Reported measurements

Ba2CuB2O6 (Pnma) | measured | unit cell a = 8.023 Å, b = 11.29 Å, c = 13.889 Å, 14.30 Å³ per atom
TaS2 (P63/mmc, 2H) | measured | unit cell c = 12.08 Å
Co1.3Fe0.7CrGa (F-43m, quaternary Heusler, LiMgPdSn type, 300 K) | measured | unit cell a = 5.78 Å
Co2C (Pnnm, powder) | measured | unit cell b = 4.368 Å
MnSnF6 (R-3) | measured | unit cell a = 5.41 Å, c = 14.136 Å
GdCu (Pm-3m) | measured | unit cell a = 3.502 Å
RhS2 (Pa-3) | measured | unit cell a = 5.585 Å, 14.52 Å³ per atom
Ba3In2O6 (I4/mmm) | measured | unit cell a = 4.187 Å, c = 21.704 Å, 17.29 Å³ per atom
CoSi (P213, cubic chiral CoSi (B20)) | measured | unit cell a = 4.438 Å
HgS (P3121) | measured | unit cell a = 4.145 Å, c = 9.496 Å
Ti6O11 (P-1) | measured | unit cell 10.52 Å³ per atom
Ti0.964Ga0.036O2 (I41/amd, film) | measured | unit cell a = 3.782 Å, c = 9.5 Å
Mn3Ge (I4/mmm, tetragonal D0_22 Heusler) | measured | unit cell a = 3.816 Å, c = 7.261 Å
CeCo2P2 (I4/mmm, powder, 295 K) | measured | unit cell a = 3.894 Å, c = 9.599 Å
TmCuS2 (Pnma) | measured | unit cell a = 13.257 Å, b = 3.938 Å, c = 6.253 Å, 20.40 Å³ per atom
K2Cr2AsHO10 (P31, 296 K) | measured | unit cell a = 7.693 Å, c = 14.623 Å, 15.61 Å³ per atom